Laboratory data

- Na (Im-3m, 295 K): Grüneisen parameter (measured) 1.24
- KCl (Fm-3m, 295 K): Grüneisen parameter (measured) 1.45
- As (R-3m, 283 K): Grüneisen parameter (measured) 1.5
- CsCl (Pm-3m, 298.15 K): Grüneisen parameter (measured) 1.98